How wide is the forbidden gap in TiSnO3? It's approximately 1.82 eV. ZnSnP2 (chalcopyrite) possesses a forbidden gap of 1.66 eV. For LiSn, the forbidden gap is zero. Another example is Rb2Hg3Sn2S8, with a forbidden gap of about 2.4 eV. PtSn4 is a metallic conductor, and has no forbidden gap. The accepted value for the forbidden gap of SnSe0.9Te0.1 is around 0.76 eV. Another example is Sn1.03Te, with a forbidden gap of about 0.21 eV. What is the forbidden gap of SnIn4S8? It is 2.0 eV. NaSn0.5Mn0.5S2 is a semiconductor with a forbidden gap of 0.7 eV. E_g(tin(II) bromide) = 3.4 eV.